KCu3S2
Gap: 1.46 eV

KTaN2
Gap: 2.5 eV

KFeS2
Gap: 0.35 eV

KAg2PS4
Gap: 2.92 eV

KMnCuTe2
Gap: 0.95 eV

K2TeBr6
Gap: 2.17 eV